Researchers measured SnPbS2 (Pnma) and found that its unit cell is a = 11.41 Å, b = 4.09 Å, c = 4.26 Å.
Researchers measured LiCuO (I4/mmm) and found that its unit cell is a = 8.514 Å, c = 3.809 Å, 11.50 Å³ per atom.
Researchers measured C8H7Cl2N3S (P-1, 113 K) and found that its unit cell is 12.18 Å³ per atom.
Researchers measured CuH2C2N3 (P-1, 293 K) and found that its unit cell is 10.84 Å³ per atom.